The accepted value for the band gap of Hg3Te2I2 is around 1.93 eV.

The band gap of CsHgNCl2O3 is about 3.1 eV.

The band gap of SmHfO2N is around 2.85 eV.

With a band gap of about 1.7 eV, KHfCuS3 is a semiconductor.

For hafnium diselenide, $E_g$ = 1.13 eV.

With a band gap of 1.96 eV, hafnium disulfide (HfS2) is a semiconductor.